Mo8Ga41
Band gap: 0 eV

GaSb
Band gap: 0.7 eV